For praseodymium ruthenate, the gap is about 0.25 eV.

With a gap of 1.0 eV, PrMnO3 is a semiconductor.

Consider PrO2, which has a gap of 2.0 eV.

PrNi5 is a metal, with no gap.

Polonium (Po) is a metallic conductor, and has no gap.

PdTl2 has a gap of 0 eV. It is a metal.

It takes 1.4 eV to lift an electron across the gap of palladium phosphide sulfide (PdPS).

Pd2Sn is a metallic conductor, and has no gap.

What is the gap of BaPd2As2? It has none, as it is a metal.

The conduction band of palladium monoselenide (PdSe) lies 0.2 eV above its valence band.